Reported measurements

composition & method & unit cell \\
\hline
CeO2 (Fm-3m, fluorite, 0 K) & experiment & a = 5.39 Å \\